CuAlBr2Cl2
Band gap: 4.39 eV

copper aluminum telluride (CuAlTe2)
Band gap: 2.06 eV